Some typical values of the band gap are 1.02 eV for CuInSe2 and 0.94 eV for CuIn5Te8.